| compound | value [A], experimental |
|---|---|
| AlNi (Pm-3m, (110) face, 130 K): Rippling of the outermost layer of the clean NiAl(110) surface: height of the Al rows above the Ni rows (positive means Al lies further out toward the vacuum; zero for the truncated bulk) | 0.2 |
| Cr (Im-3m, powder): Lattice constant of the bcc Cr phase saturated with Y at 1200 °C (excess Y remains a separate phase). It equals that of pure Cr within the ±0.0001 Å error, so no expansion is seen; the author infers that at most about 0.005 at.% Y dissolves | 2.8848 |
| ZrO2 (P42/nmc, powder, 295 K): Lattice constant c of tetragonal zirconia with 3 mol% Y2O3 under 12.4 GPa of hydrostatic pressure, down from 5.173 A at zero pressure | 5.042 |
| Zn2V2O7 (C2/m, powder, 295 K): Lattice constant b (unique axis) of the C2/m (beta) phase under a hydrostatic pressure of 1.08 GPa at room temperature (absolute value) | 8.458 |
| CaSiO3 (P-1): Mean (Si,Ge)-O bond length at tetrahedral site T2 (28.1% Ge on that site) in wollastonite with 40% of all Si replaced by Ge; an average over Si and Ge | 1.643 |
| Li2O (Fm-3m, powder, 295 K): Lattice constant b of anticotunnite (Pnma) Li2O near 50 GPa at room temperature, formed from antifluorite (Fm-3m) whose cubic a is 4.126 A at that pressure | 2.808 |
| BaO (Fm-3m, 295 K): Lattice constant c of the tetragonal PH4I-type (P4/nmm, two formula units per cell) phase formed from rocksalt BaO, measured under a pressure of about 180 kbar at room temperature | 3.196 |
| GaCuS2 (I-42d): Lattice constant c at the upper end of the range reported for the chalcopyrite CuGaS2-PbGa2S4 solid solution (Pb2+ replacing Cu+, one Pb for two Cu), up from 10.470 A in pure CuGaS2. The solution extends to 7 mol% PbGa2S4 at room temperature; the source gives only the range of c, not a value for each composition | 10.49 |
| LaNbO4 (C2/c, powder, 293 K): Shorter tetrahedral (Nb,Sb)-O2 bond length, averaged over Nb and Sb on their shared site, in monoclinic LaNbO4 with 10% of Nb replaced by Sb, at 20 °C | 1.8543 |
| BeO (P63mc): Lattice constant c under 4.0 GPa of hydrostatic pressure (down from 4.3776 Å at ambient pressure) | 4.3525 |
| Nb3Sn (Pm-3n, polycrystal): Distance from a Ti dopant on the Nb site to its 8 Nb neighbours in adjacent chains, in Nb3Sn with 1.31 at.% Ti and 23.1 at.% Sn (that Nb-Nb distance in undoped Nb3Sn by the same method: 3.241 Å) | 3.236 |
| Ni2Mo3N (P4132, powder, 295 K): Mo-(C,N) bond length in Ni2Mo3C0.52N0.48, where C replaces 52% of the N of Ni2Mo3N; an absolute length (not a change), averaged over the C and N atoms that share the octahedral site | 2.079 |
| Mg2SiO4 (Pnma): Octahedral Mg-O bond length in the spinel phase (ringwoodite, Fd-3m) of Mg2SiO4, recovered to ambient conditions | 2.0664 |
| FeSe2 (Pnnm): Lattice constant c (Pnnm) under 8.1 GPa at room temperature (3.5859 A at ambient pressure) | 3.5088 |
| Bi2Pt (Pa-3, powder, 293 K): Lattice constant c (layer stacking axis) of the trigonal P31m polymorph of PtBi2, as against a = 6.702 A for the cubic Pa-3 form | 6.1619 |
| SiC (F-43m): Distance of dilute In atoms from the ideal substitutional Si site in 3C-SiC after room-temperature implantation (4e12 cm-2): upper end of the reported range 0.12-0.20 A. It is an off-site displacement, not a bond-length change, and falls to the vibrational amplitude for implantation at 800 °C | 0.2 |
| Al2O3 (R-3c): Mean distance from dilute Fe3+ substituting for Al in corundum (1500 wt ppm Fe) to its four nearest Al neighbours, longer than the Al-Al distances of 2.65 A (one, face-sharing) and 2.79 A (three, edge-sharing) in pure Al2O3 | 2.85 |
| Zr (P63/mmc, polycrystal, 298 K): Lattice constant a of hcp Zr compressed to 5.34 GPa at 298 K, down from 3.233 A at zero pressure | 3.176 |
| Ti3GeC2 (P63/mmc, powder, 295 K): Lattice constant c under a quasi-hydrostatic pressure of 51.16 GPa at room temperature, down from 17.80 A at zero pressure | 16.59 |
| HgTe (F-43m): Upper limit on the change, of either sign, of the nearest-neighbour bond lengths in Hg1-xMnxTe as the Mn content x is varied: they are found constant within this experimental uncertainty (a bound, not a measured shift) | 0.01 |
| P3N5 (Imm2, powder): Lattice constant c of gamma-P3N5 (Imm2; the polar axis) compressed by 9.1 GPa of quasi-hydrostatic pressure (not biaxial strain) at room temperature, down from 4.39920 A at ambient pressure | 4.274 |
| VO2 (P42/mnm, powder, 383 K): Longer of two fitted V-O first-shell distances (3 O each) in undoped rutile VO2 at 110 °C, the Ge-free reference for a sample with 6% of V replaced by Ge | 1.949 |
| GeTe (Fm-3m, 293 K): Shortest Ge-Te bond length (one per Ge atom) in the Pnma phase (GeTe-III, beta-GeSe type) that forms from rocksalt GeTe under pressure, measured at 18.8 GPa | 2.684 |
| InTe (I4/mcm, powder, 80 K): Bond length from Se on a Te site to its two nearest, tetrahedrally coordinated In atoms, with 20% of the Te in InTe replaced by Se (uncertainty 0.003 A; the In-Te bond in pure InTe is 2.821 A by EXAFS) | 2.607 |
| TaRu (P4/mmm): Cubic lattice constant of the CsCl-type (Pm-3m) form of TaRu, the high-temperature parent of the tetragonal phase; the record gives no measurement temperature | 3.187 |
| MnHO2 (P21/c, (Pnma setting): Lattice constant b (Pnma setting, the short axis along the octahedral chains) of MnOOH in the Pnma groutite structure instead of P21/c manganite; absolute value, not a change | 2.871 |
| Sn4Au (Ccce, powder): Lattice constant c (the long stacking axis, which is b in Ccce) of AuSn4 refined in the Aea2 structure (space group 41); the value itself, not a change from Ccce. The same powder pattern fitted Aea2 better than Ccce (Rwp 6.76 against 12.1) | 11.731 |
| Se (R-3m, powder, 295 K): Lattice constant c (hexagonal axes) of beta-Po-type Se at a pressure of 110 GPa | 2.8614 |
| BaTi(SiO3)3 (P-6c2): Length of the six short Ba-O bonds under 4.01 GPa of hydrostatic compression (uncertainty 0.011 A), down from 2.758 A at ambient pressure | 2.71 |
| NbRu (P4/mmm, powder, 295 K): Lattice constant a of the centred orthorhombic phase of NbRu (51.1 at.% Ru) at room temperature, in the four-atom cell that is about √2 × √2 × 1 times the CsCl cell | 4.373 |
| YGaO3 (P63cm, 100 K): In-plane (Ga,Mn)-O3 bond length, averaged over Ga and Mn, with half of the Ga replaced by Mn (YGa0.5Mn0.5O3) at 100 K; the Ga-O3 bond quoted for pure YGaO3 at 293 K is 2.0563 A | 2.062 |
| B13N2 (R-3m, powder, 295 K): Hexagonal lattice constant c under 29.4 GPa of quasi-hydrostatic pressure at room temperature, down from 12.2537 A at zero pressure | 11.748 |